La2Ni2In is metallic, so its band gap is 0 eV. For TlInGe2Se6, the band gap is around 2.38 eV. Consider CuIn0.88Ga0.12Se2, which has a band gap of around 1.02 eV. Another example is InAs0.66P0.34, with a band gap of 0.7 eV. Neodymium indium oxide (NdInO3) (E_g = 4.13 eV) is a wide-gap material. The accepted value for the band gap of silver indium telluride (AgInTe2) is approximately 0.96 eV. It takes about 2.7 eV to lift an electron across the band gap of Bi2InNbO7. In2Se3 (R3m) has a band gap of about 1.35 eV. The band gap is 1.95 eV in Ag0.5In0.5ZnS2, against 1.53 eV in copper indium disulfide.